Cs3Bi0.8Sb1.2Br9 is characterized by a band gap of 2.45 eV.

How wide is the band gap in Cs₂Sn₂IBr₅? It's 1.71 eV.

The valence and conduction bands of titanium oxybromide are separated by approximately 1.65 eV.

CLYB (Cs₂LiYBr₆) is characterized by a band gap of around 5.7 eV.